With a band gap of about 3.8 eV, Mn0.47Zn0.53SiN2 is a wide-gap material.

With a band gap of approximately 2.04 eV, Cu1.97Zn0.98Ge0.09Si0.93Se4 is a semiconductor.

SrZnGeS₄ has a 3.63 eV band gap.

The valence and conduction bands of Ca₂ZnN₂ are separated by 1.6 eV.

Take the band gap of Zn(IO₃)₂ to be 3.9 eV.

Zn₂NBr is a wide-gap material with a band gap of 3.28 eV.